Measured properties

- FeSi (P213): Logarithmic volume derivative d ln Eg/d ln V of the zero-temperature energy gap of FeSi (62 meV at zero pressure) under hydrostatic pressure up to 12 kbar, from an activation-model fit to the measured magnetic susceptibility; negative means the gap widens on compression: value (measured) -10.8 dimensionless (d ln Eg / d ln V)